## SiO2 (P3121, powder, at 589 nm, in the basal plane)
Experimental results
refractive index: 1.5

## Na0.93Li0.07Al0.89Fe0.07Mn0.06As0.99O4.07H0.07F0.90 (C2/c, at 589 nm, greatest principal value)
Experimental results
refractive index: 1.7

## BaCa(CO3)2 (P21/m, at 589 nm, least principal value)
Experimental results
refractive index: 1.5

## K0.94Ca0.02Na0.01Cu2.03Zn0.02Fe0.01S2.05O10H2.59 (C2/m, at 589 nm, greatest principal value)
Experimental results
refractive index: 1.7

## KCoF3 (Pm-3m, powder, at 589 nm)
Experimental results
refractive index: 1.5

## N2H8SO4 (Pnma, powder, at 589 nm, middle principal value)
Experimental results
refractive index: 1.5

## CaClF (P4/nmm, at 589 nm, along c)
Experimental results
refractive index: 1.6

## Ca2SiO4 (Pnma, powder, at 589 nm, least principal value)
Experimental results
refractive index: 1.6

## BaFCl (P4/nmm, powder, at 589 nm, along c)
Experimental results
refractive index: 1.6

## NH4H2PO4 (I-42d, at 1014 nm, along c, 293 K)
Experimental results
refractive index: 1.5

## BaCl2O2H4 (P21/c, powder, at 589 nm, least principal value)
Experimental results
refractive index: 1.6

## Na2C2O4 (P21/c, at 589 nm, least principal value)
Experimental results
refractive index: 1.4

## CaMoO4 (I41/a, at 1600 nm, along c)
Experimental results
refractive index: 2

## KH2PO4 (I-42d, at 1014 nm, in the basal plane, 293 K)
Experimental results
refractive index: 1.5

## BPO4 (I-4, at 400 nm, along c)
Experimental results
refractive index: 1.6

## Hg2Br2 (I4/mmm, at 632.8 nm, in the basal plane)
Experimental results
refractive index: 2.1

## BaF2 (Fm-3m, at 546 nm, 293 K)
Experimental results
refractive index: 1.5

## LiNiPO4 (Pnma, at 632.8 nm, greatest principal value)
Experimental results
refractive index: 1.7

## CaAl4O7 (C2/c, at 589 nm, least principal value)
Experimental results
refractive index: 1.6

## CO2 (Pa-3, film, at 670 nm, 70 K)
Experimental results
refractive index: 1.4

## PbI2 (P-3m1, film, 1229 nm, at 835.5 nm, in the basal plane)
Experimental results
refractive index: 2.7

## MgWO4 (P2/c, at 633 nm, greatest principal value)
Experimental results
refractive index: 2.2

## RbCl (Fm-3m, powder, at 589 nm)
Experimental results
refractive index: 1.5

## Ba2Ti(SiO4)2 (P4bm, at 852.11 nm, in the basal plane)
Experimental results
refractive index: 1.8